Pb is a metal (Eg = 0 eV). Pb3P2S8 has a 2.4 eV band gap. PbTb2Te4's band gap is 0.49 eV. Ca2PbO4 (Eg = 2.94 eV) is a semiconductor. With a band gap of approximately 2.67 eV, PbFe0.5Nb0.5O3 is a semiconductor. Eg(Pb0.94Sn0.06Se0.94Te0.06) = 0.16 eV. Pb5Ge3O11 (Eg = 3.2 eV) is a wide-gap material. What is the band gap of Pb2Nb2Se4O15? It is 3.15 eV. Take the band gap of Pb5Sb8S17 to be 1.5 eV. PbBi4Te7 has a 0.2 eV band gap.